Measured properties

## BN (P-6m2, film): X-ray (002) peak position of hexagonal BN doped with about 7e19 oxygen atoms per cm3, up from 26.72 degrees in the undoped wafer (a very slightly smaller interlayer spacing, which the authors link to better crystalline order)
Experimental results
value: 26.74 degrees 2theta